The band-gap energy is 3.93 eV for ScCuCa0.05O2, 3.9 eV for Ca2CdTeO6, 10.86 eV for potassium calcium fluoride, 8.3 eV for La2CaB10O19, 0 eV for CaMo6S8 and 0 eV for CaIr2.